composition, source, value [A]
"AgI (P63mc): Cubic lattice constant of zinc blende (gamma, F-43m) AgI at ambient conditions, against a = 4.592 A and c = 7.510 A for wurtzite (beta) AgI", measured, 6.495
K2PdBr4 (P4/mmm): Mean Pd–halogen bond length over the shared Br/Cl site in K2PdBr2.24Cl1.76 (44% of Br replaced by Cl), measured, 2.3934